It takes 2.91 eV to lift an electron across the band gap of Ti0.9375V0.0625O2.

The band gap in Zn0.76Ga0.24N0.24O0.76 amounts to 2.83 eV.